Consider Cd₃PCl₃, which has a band gap of approximately 2.7 eV. Yttrium phosphide (YP) is characterized by a band gap of 1.0 eV. The band gap is 2.3 eV in Rb₆(PS₅)(P₂S₁₀), against 1.0 eV in cadmium tetraphosphide. SrSn(PO₄)₂ has a 3.76 eV band gap. Potassium pentadecaphosphide has a band gap of approximately 1.8 eV.